Laboratory data

[measured] Cs3ZnBr5 (I4/mcm, at 589 nm, greatest principal value): refractive index = 1.686
[measured] C2H10N2O5 (P21212, at 589 nm, middle principal value): refractive index = 1.547
[measured] ZnF2 (P42/mnm, powder, at 589 nm, along c): refractive index = 1.529
[measured] LiH (Fm-3m, at 589.2 nm, 298 K): refractive index = 1.9847
[measured] Ba5P3O12Cl (P63/m, at 589 nm, along c): refractive index = 1.694
[measured] CdTe (F-43m, at 10000 nm, 300 K): refractive index = 2.6724
[measured] ZnTe (F-43m, film): refractive index = 2.72
[measured] NH3SO3 (Pbca, powder, at 589 nm, least principal value): refractive index = 1.551